Table 1. Band gap of some solids
Material	Eg (eV)
NaInO2	3.9
NaBr	7.5
NaInS0.5Se1.5	2.48
Na2SrSiS4	3.87